Table 4. Band gap of some solids
Material	E_g (eV)
EuH2	1.85
C24H26N2O2S2	2.74